Table 5. Bandgap of some solids
Material	$E_g$ (eV)
SrCu₂O₂	3.3
Sr₂ScO₃CuSe	2.95